Nb3Sb is a metal, with no forbidden gap.

The valence and conduction bands of Ba0.4Sr0.6Nb2O6 are separated by around 3.35 eV.

Nickel niobate (NiNb2O6) is characterized by a forbidden gap of 2.2 eV.

What is the forbidden gap of niobium tetratelluride (NbTe4)? It has none, as it is a metal.

For niobium monoboride (NbB), the forbidden gap is zero.

Nb21S8 is a metallic conductor, and has no forbidden gap.